Table 8. Band gap of some solids
Material	E_g (eV)
Li₂SnTeO₆	4.0
sodium stannate	4.2
Cu₂HgSnSe₄	0.17
distrontium stannate (Sr₂SnO₄)	4.6
SnSe0.9Te0.1	0.76
SnS0.83Se1.17	1.53
lanthanum stannate	4.5
rubidium hexachlorostannate	4.42
Y₂Rh₃Sn₅	0
In₄SnSe₄	1.6